{"formula": "Ti3Cu3O (Fd-3m): Solubility limit of Al replacing Cu in cubic Ti3Cu3O, as a percentage of all atoms: the Fd-3m structure is kept up to this Al content, which corresponds to Ti3Cu2AlO, with Al on the 16-fold Wyckoff c site", "source": "lab-measured", "value [at% Al]": 15}